SrCo2Al9 has no band gap: it is a metal. What is the band gap of SrPd2Ge2? It has none, as it is a metal.